The valence and conduction bands of Ba1.9Eu0.1MgSi2O7 are separated by 6.89 eV.

The valence and conduction bands of CdSiP2 are separated by about 2.2 eV.